Bi₁₂SnO₂₀
Forbidden gap: 2.86 eV

Cu₂Tl₂SnS₄
Forbidden gap: 1.4 eV

SnSe0.7Te0.3
Forbidden gap: 0.64 eV

NaSnP
Forbidden gap: 0.95 eV

Li₂MnSn₃S₈
Forbidden gap: 1.28 eV

Cs₂CdSn₃Se₈
Forbidden gap: 2.16 eV

Nb₃Sn₂
Forbidden gap: 0 eV

AgGaSnSe₄
Forbidden gap: 1.7 eV

PtSn
Forbidden gap: 0 eV

Cs2SnCl2.97Br3.03
Forbidden gap: 3.59 eV